Laboratory data

composition & method & value [K/GPa] \\
\hline
TiAu (Pmma, polycrystal): Initial pressure slope dTN/dP of the antiferromagnetic Néel temperature, from 0 to 1.77 GPa of nearly hydrostatic pressure (positive: TN rises on compression) & experiment & 1.64 \\
W (Im-3m): Slope dTm/dP of tungsten's melting temperature with pressure, from a submicrosecond wire-explosion experiment; approximate, positive means the melting point rises under pressure & experiment & 75 \\
Y2C3 (I-43d): Slope dTc/dP of the superconducting transition temperature of Y2C3 under hydrostatic pressure below 2 GPa: upper end of the reported range of 0.2 to 0.35 K/GPa (positive means Tc rises with pressure) & experiment & 0.35 \\
Cu (Fm-3m): Initial slope dTm/dP of the melting temperature of copper with pressure, at zero pressure (linear coefficient of a quadratic fit to melting points measured from ambient pressure to 16 GPa; positive means the melting point rises under compression) & experiment & 44.5 \\
Co(RhO2)2 (Fd-3m, powder): Pressure coefficient dTN/dp of the antiferromagnetic Néel temperature of CoRh2O4 under hydrostatic pressure up to 2.6 GPa (positive means TN rises on compression) & experiment & 1.61 \\
MnS2 (Pa-3): Initial slope of the antiferromagnetic Néel temperature of MnS2 with applied pressure, dTN/dP (all-round compression, not uniaxial stress; positive means TN rises on compression) & experiment & 4.83 \\
Sr(FeAs)2 (I4/mmm, polycrystal): Initial slope with hydrostatic pressure of the antiferromagnetic (spin-density-wave) ordering temperature of SrFe2As2, which coincides with the tetragonal to orthorhombic transition and is 205 K at ambient pressure; negative means pressure lowers it & experiment & -13 \\
Nb (Im-3m): Initial slope dTm/dP of the melting temperature at zero pressure (positive: melting point rises with pressure), obtained from isobaric expansion measurements & experiment & 36 \\